Experimental results

| formula | value [degrees Celsius], experimental |
|---|---|
| Mn3AlC (Pm-3m): Curie temperature of Mn3AlC: below it the Mn spins order with a net (ferromagnetic-type) moment, above it the alloy is paramagnetic | 15 |